Band gap
- antimony trifluoride: 4.3 eV
- TiIrSb: 2.4 eV
- ScPdSb: 0.23 eV
- Gd2FeSbO7: 2.15 eV